Band gap
- AgHgPS4: 2.63 eV
- HgIn2S4: 2.0 eV